For Nb2SnC, the band gap is zero.

Cu3LiSn2O6 is a semiconductor whose band gap is 2.2 eV.

The accepted value for the band gap of TlGaSn2Se6 is 1.86 eV.

How wide is the band gap in AgGaSnSe4? It's 1.7 eV.

The accepted value for the band gap of SnPbO3 is 2.8 eV.

For Ba4Ga4SnSe12, the band gap is about 2.16 eV.